Another example is CsGaS3, with a band gap of around 2.78 eV.

Consider Ga2Se1.2Te1.8, which has a band gap of approximately 1.3 eV.

What is the band gap of Cu2Ga2.4ZnS5.6? It is 2.3 eV.

Al0.25Ga0.25In0.5P is a semiconductor. Its band gap is around 2.25 eV.

Lithium gallate (LiGaO2) is known to have a band gap of about 5.6 eV.

$E_g$(zinc selenogallate (ZnGa2Se4)) = 2.2 eV.